Some typical values of the band gap are 2.2 eV for Al0.66In1.34Se3, 4.98 eV for (Al0.17Ga0.83)2O3, 6.0 eV for NaAl11O17, 2.84 eV for CuAl0.5Ga0.5O2, 0 eV for AlRu and 7.0 eV for Lu3Al5O12.